Hg₃Te₂UCl₆ possesses a band gap of 2.6 eV.

The band gap is 2.38 eV in Rb₂TeCl₆, against 2.05 eV in KAl0.33Te1.67O6.

Take the band gap of ZnS0.5Te0.5 to be 2.36 eV.